K2Ag2Sn2S6 is a semiconductor whose forbidden gap is approximately 2.43 eV.

CdSnSBr2 exhibits a forbidden gap of around 2.72 eV.

Li4P2S6 has a wider forbidden gap (3.74 eV) than LaTmS3 (1.6 eV).

GaS has a forbidden gap of approximately 2.5 eV.

In8S2.82Te12.18 possesses a forbidden gap of 1.12 eV.

The conduction band of Pb2GeS4 lies 2.29 eV above its valence band.

Consider Ag5P(S2Cl)2, which has a forbidden gap of 2.71 eV.

The forbidden gap is 2.12 eV in CuY3GeS7, against 1.1 eV in BiS2.